Table 9. Band gap of some solids
Material	$E_g$ (eV)
Sr₂ScO₃CuS	3.17
Bi₂OS₂	0.99